Table 9. Energy gap of some solids
Material	E_g (eV)
Ga0.917In0.083As0.079Sb0.921	0.62
Ag₂In₂GeSe₆	1.55